The bandgap is 1.84 eV for LiGa0.55In0.45Te2, 3.61 eV for Li₂In₂SiS₆, 0.96 eV for AgInTe₂ and 0 eV for Ce₃In.